PbGa2GeS6
Band gap: 2.37 eV

CuLa3GeS7
Band gap: 2.57 eV

SrPd2Ge2
Band gap: 0 eV

RuSi0.5Ge0.5
Band gap: 0.2 eV

ScGe2
Band gap: 0 eV

GeSe
Band gap: 1.16 eV

RbTaGeS5
Band gap: 1.92 eV

CsTaGeS5
Band gap: 1.99 eV

GeS0.15Se0.85
Band gap: 1.21 eV

Co2GeO4
Band gap: 3.16 eV